Table 8. Band gap of some solids
Material	E_g (eV)
NpPt₃	0
NpOs₂	0
NpIr₂	0
NpBe₁₃	0
InSbMoO₆	2.9
calcium niobium oxynitride (CaNbO₂N)	2.0